According to lab measurements, EuZrSe3 (Pnma) has a unit cell of a = 8.849 Å, b = 3.937 Å, c = 14.348 Å, 24.99 Å³ per atom.

According to lab measurements, BaFe0.5Nb0.5O3 (Pm-3m, powder, cubic perovskite, disordered B site, 300 K) has a unit cell of a = 4.056 Å.

In the laboratory, CH2N5 (P-1, 173 K) shows a unit cell of 9.92 Å³ per atom.

According to lab measurements, Ti2InN (P63/mmc, powder) has a unit cell of a = 3.077 Å, c = 14.021 Å.

According to lab measurements, Sr2ZnGe2O7 (P-421m, powder, 295 K) has a unit cell of a = 8.153 Å, c = 5.327 Å.

According to lab measurements, Ba0.996La0.004Ti0.997Fe0.003O3 (P4mm, doped, tetragonal perovskite, 300 K) has a unit cell of a = 3.993 Å, c = 4.031 Å.

According to lab measurements, Ce0.87Lu0.13O1.935 (Fm-3m) has a unit cell of a = 5.399 Å.

In the laboratory, HfZn2 (Fd-3m) shows a unit cell of a = 7.32 Å.

In the laboratory, Mg2Si0.972Bi0.028 (Fm-3m) shows a unit cell of a = 6.359 Å.

According to lab measurements, Sm2MnTe5Cl2O13 (P21/c, 293 K) has a unit cell of 16.07 Å³ per atom.

In the laboratory, In1.008Pd2.612Cu0.38 (I4/mmm) shows a unit cell of a = 4.122 Å, c = 7.233 Å.

According to lab measurements, C14H14CuN4O6 (P-1, 200 K) has a unit cell of 10.38 Å³ per atom.

In the laboratory, Si0.948Al0.064O2H0.018 (P42/mnm, 300 K) shows a unit cell of a = 4.202 Å, c = 2.679 Å.

In the laboratory, TiO2 (I41/amd, anatase) shows a unit cell of a = 3.782 Å, c = 9.502 Å.

According to lab measurements, MnAl2O4 (Fd-3m, powder, cubic normal spinel, 300 K) has a unit cell of a = 8.21 Å.

In the laboratory, Gd3Sc2Ga3O12 (Ia-3d, powder, cubic garnet, 300 K) shows a unit cell of a = 12.573 Å.

In the laboratory, BaV2Zn3H2O10 (R-3m, 293 K) shows a unit cell of a = 5.973 Å, c = 20.989 Å, 12.01 Å³ per atom.

In the laboratory, KIO3 (Pm-3m) shows a unit cell of a = 4.469 Å, 17.85 Å³ per atom.

In the laboratory, CsFeBr4 (Pnma, powder) shows a unit cell of a = 12.191 Å, b = 7.51 Å, c = 9.883 Å.

In the laboratory, Cs8ZrMo6O24 (C2/m) shows a unit cell of 20.17 Å³ per atom.

According to lab measurements, Na3Fe5O9 (C2/c) has a unit cell of 12.59 Å³ per atom.

In the laboratory, LaAg0.36Au0.64Sb2 (P4/nmm) shows a unit cell of a = 4.42 Å, c = 10.572 Å.

According to lab measurements, Ag2C4P2O7NH10 (P-1, 296 K) has a unit cell of 9.59 Å³ per atom.

According to lab measurements, UGePt (Imm2) has a unit cell of a = 4.32 Å, b = 7.17 Å, c = 7.5 Å, 19.36 Å³ per atom.